Measured properties

## BaRuO3 (Pm-3m, powder): Rate at which the ferromagnetic Curie temperature of cubic BaRuO3 falls with hydrostatic pressure, initial slope at low pressure (approximate; a positive number means Tc decreases, from 60 K at ambient pressure)
Measured results
value: 0.7 K/kbar